Table 4. Energy gap of some solids
Material	E_g (eV)
EuIr₂	0
Eu₃Ag₂Ge₂Se₈	2.0
EuCu₅	0
Eu₂Ga₃Ir	0
EuGePt	0
EuO	1.12
EuNi₂P₄	0
CsEuCl₃	2.91
HgEuGeSe₄	1.97
EuSe	1.8